Experimental results

## TaB2 (P6/mmm, 295 K)
Measured results
resistivity: 14 μΩ cm

## Ca3Pd4Bi8 (Pbam, orthorhombic Ca3Pd4Bi8 type, along c, 300 K)
Measured results
resistivity: 57 μΩ cm

## Dy (P63/mmc, in the basal plane, 295 K)
Measured results
resistivity: 111 μΩ cm

## FeGe2 (I4/mcm, along c, 295 K)
Measured results
resistivity: 140 μΩ cm

## Y (P63/mmc, along c, 295 K)
Measured results
resistivity: 35.5 μΩ cm

## Ni3Sn2S2 (R-3m, polycrystal, 98% dense, 300 K)
Measured results
resistivity: 40 μΩ cm

## IrO2 (P42/mnm, rutile, in the basal plane, 300 K)
Measured results
resistivity: 28 μΩ cm

## Po (Pm-3m, film, 273 K)
Measured results
resistivity: 42 μΩ cm

## Ho2Al3Si2 (C2/m, 298 K)
Measured results
resistivity: 17 μΩ cm

## YbZnSn (P63mc, 300 K)
Measured results
resistivity: 440 μΩ cm

## Be (P63/mmc, in the basal plane, 293 K)
Measured results
resistivity: 3.21 μΩ cm

## VC (Fm-3m, 295 K)
Measured results
resistivity: 60 μΩ cm